Cs2Cr3As3 is a metal (E_g = 0 eV). How wide is the band gap in K3Sm(AsS4)2? It's around 2.2 eV. Mg3As2 possesses a band gap of approximately 2.6 eV. GaAs0.4P0.6 possesses a band gap of about 2.1 eV.